CePtIn is a metal, with no band gap.

Pt₂Y₃ is metallic, so its band gap is 0 eV.

UPt₅ has no band gap: it is a metal.

SmPt₃Si has a band gap of 0 eV. It is a metal.

Cs₂PtCl₆ is a semiconductor. Its band gap is 2.16 eV.

What is the band gap of Mn₃Pt? It has none, as it is a metal.